By experiment, one obtains for Ti2.984Al0.964Si0.052 (P63/mmc) a unit cell of a = 5.795 Å, c = 4.642 Å.

Measurements on Ti0.77Ta0.23 (P6/mmm) yield a unit cell of a = 4.622 Å, c = 2.832 Å.

By experiment, one obtains for ErAgSb2 (P4/nmm, polycrystal) a unit cell of a = 4.257 Å, c = 10.39 Å.

By experiment, one obtains for Zn8Cu5 (I-43m) a unit cell of a = 8.85 Å, 13.33 Å³ per atom.

Measurements on LaCoO3 (R-3c, powder, rhombohedral perovskite, hexagonal setting) yield a unit cell of c = 13.094 Å.

Measurements on KIO3 (P1) yield a unit cell of 17.76 Å³ per atom.

Measurements on Si2H6C3Cl4 (P-1, 293 K) yield a unit cell of 15.90 Å³ per atom.

By experiment, one obtains for CeTe2O6 (P21/c) a unit cell of 15.12 Å³ per atom.

By experiment, one obtains for As4S4 (C2/c, beta (high-temperature polymorph), monoclinic C2/c) a unit cell of a = 9.962 Å, b = 9.313 Å, c = 8.871 Å.

Measurements on BN (R3m, 3-layer polytype, powder) yield a unit cell of a = 2.504 Å, c = 9.998 Å.

By experiment, one obtains for Zr2SN2 (P-3m1) a unit cell of a = 3.605 Å, c = 6.412 Å, 14.43 Å³ per atom.

Measurements on C22H26OSe2Zr2 (P-1, 120 K) yield a unit cell of 10.17 Å³ per atom.

By experiment, one obtains for MgH22SO15 (P-1, powder, 4.2 K) a unit cell of a = 6.727 Å, b = 6.781 Å, c = 17.318 Å.

Measurements on Ce0.23Co4Sb11.6Sn0.4 (Im-3, filled skutterudite, 298 K) yield a unit cell of a = 9.053 Å.

By experiment, one obtains for Ti5.068Ge2.753Al0.179 (P63/mcm) a unit cell of a = 7.552 Å, c = 5.233 Å.

By experiment, one obtains for ScH3Br3N (P-1, 293 K) a unit cell of 19.62 Å³ per atom.

Measurements on Ni2MnIn (Fm-3m) yield a unit cell of a = 6.071 Å.

Measurements on NdBO3 (Pnma) yield a unit cell of a = 5.735 Å, b = 5.056 Å, c = 8.092 Å, 11.73 Å³ per atom.

By experiment, one obtains for NaAlSi2O6 (C2/c, 232 K) a unit cell of 10.04 Å³ per atom.

Measurements on TlInTe2 (I4/mcm) yield a unit cell of c = 7.181 Å.

Measurements on Al2SiO5 (Pnnm, andalusite, Pnnm setting, 298 K) yield a unit cell of a = 7.798 Å, b = 7.903 Å.

Measurements on NbH2 (Fm-3m, 300 K) yield a unit cell of a = 4.53 Å.

By experiment, one obtains for TaMnGa (P63/mmc) a unit cell of c = 8.118 Å.

Measurements on Rb2ZnBr4 (Pna21) yield a unit cell of a = 9.728 Å, b = 13.38 Å, c = 7.666 Å, 35.64 Å³ per atom.

By experiment, one obtains for Zr2Co0.456Ni0.544 (I4/mcm, 303 K) a unit cell of a = 6.425 Å, c = 5.35 Å.

By experiment, one obtains for H10C4SO2F4 (Pbcm, 128 K) a unit cell of a = 4.64 Å, b = 13.168 Å, c = 13.503 Å, 9.82 Å³ per atom.

Measurements on FeBiO3 (P1, 298 K) yield a unit cell of 12.44 Å³ per atom.

By experiment, one obtains for Ti4Co2O (Fd-3m, eta-carbide (filled Ti2Ni type), 160 K) a unit cell of a = 11.257 Å.

By experiment, one obtains for YbCoC2 (Amm2, powder, orthorhombic CeNiC2-type, Amm2 setting, 300 K) a unit cell of a = 3.439 Å, b = 4.495 Å, c = 5.999 Å.

Measurements on BeH4C3N2F3 (C2/c, 223 K) yield a unit cell of 9.22 Å³ per atom.

Measurements on Sr1.9La0.1FeSbO6 (C2/m, 300 K) yield a unit cell of c = 5.621 Å.

By experiment, one obtains for SmMnO3 (Pnma) a unit cell of a = 5.862 Å, b = 7.477 Å, c = 5.362 Å, 11.75 Å³ per atom.